Band gap
- TiGe2: 0 eV
- Ti75Ta25: 0 eV
- Y2Ti2O5S2: 1.9 eV
- Ti3Co: 0 eV
- Tb4Ti(SeO)4: 0.33 eV
- Ti4O7: 0.25 eV